How wide is the energy gap in BaZr0.92Fe0.08O3? It's approximately 3.2 eV.

Ba2SnSe3F2 possesses an energy gap of 2.49 eV.

BaSrTa2(NO2)2's energy gap is about 1.95 eV.

What is the energy gap of BaAl2B2O7? It is 6.19 eV.